formula & method & unit cell \\
\hline
KGdPdO3 (C2/m, 294 K) & experiment & a = 13.021 Å, b = 3.91 Å, c = 7.321 Å \\
ScNiBi (F-43m, half-Heusler (MgAgAs type)) & experiment & a = 6.19 Å \\
Gd0.5La1.5Ni7 (P63/mmc, hexagonal 2H, Ce2Ni7-type) & experiment & a = 5.045 Å, c = 24.558 Å \\
P2Pb3O8 (C2/c) & experiment & 15.05 Å³ per atom \\